Measured properties

By experiment, one obtains for C20H12F2N4O4 (C2/c, 293 K) a unit cell of a = 10.8 Å, b = 9.62 Å, c = 17.42 Å.
By experiment, one obtains for Ti0.5Zr0.5Te2 (P-3m1, 288 K) a unit cell of a = 3.85 Å, c = 6.55 Å.
Measurements on V2.976Ga1.024 (Im-3m) yield a unit cell of a = 3.04 Å.
By experiment, one obtains for Cs4H3Se3O12F (C2/c) a unit cell of 18.1 Å³ per atom.
By experiment, one obtains for NaB(HO)4 (P21/c) a unit cell of c = 5.89 Å.
Measurements on KHo2CuSe4 (Cmcm) yield a unit cell of a = 4.09 Å, b = 13.83 Å, c = 14.23 Å, 25.2 Å³ per atom.
By experiment, one obtains for Ba4In6O13 (Iba2) a unit cell of a = 11.46 Å, b = 20.95 Å, c = 5.94 Å, 15.5 Å³ per atom.
Measurements on Tb2Ti2O7 (Fd-3m, cubic pyrochlore, 0.5 K) yield a unit cell of a = 10.13 Å.